CeRh₂As₂ is a metallic conductor, and has no band gap. For Rh₃Bi₁₄, the band gap is zero. B₄Rh₄Tm is a metal, with no band gap. What is the band gap of RhMo? It has none, as it is a metal. RhV₃ has a band gap of 0 eV. It is a metal. RhZr is metallic, so its band gap is 0 eV. LaRhSi₂ is a metallic conductor, and has no band gap. With a band gap of 1.8 eV, NaRhO₂ is a semiconductor. What is the band gap of CeRh₃? It has none, as it is a metal. Ce₇Rh₃ has a band gap of 0 eV. It is a metal.